The gap in yttrium vanadate amounts to about 3.7 eV. The accepted value for the gap of yttrium trihydride is around 2.45 eV. YTiO3 (Eg = 1.0 eV) is a semiconductor. YRuB2 is a metal (Eg = 0 eV). Yttrium dicarbide is a metallic conductor, and has no gap. Y3Pd is a metal (Eg = 0 eV). Y3Ru4Ge13 is metallic, so its gap is 0 eV. The accepted value for the gap of YMn2O5 is 1.21 eV. YIn3 has no gap: it is a metal. Fe3Si5Y2 has a gap of 0 eV. It is a metal.